SrPdGe₃
Band gap: 0 eV

Cu2.07Zn1.06Ge0.86Si0.10Se4
Band gap: 1.36 eV

CsSn0.66Ge0.34Br3
Band gap: 1.9 eV

Ge₃₈Sb₈I₈
Band gap: 1.16 eV